Energy gap
- Li₂GeTeO₆: 4.65 eV
- dimagnesium nickel tetrahydride (Mg₂NiH₄): 1.68 eV
- C₂₄H₆₆N₆O₃Bi₃I₁₇: 1.59 eV
- yttrium(III) hydride: 2.45 eV
- Cu₂PHO₅: 3.2 eV
- lutetium dihydride: 0 eV
- C₄H₈N₂O₃: 4.95 eV
- NH₄H₂PO₄: 6.8 eV
- Cu(OH)Cl: 2.4 eV
- dihydrogen monoxide: 7.4 eV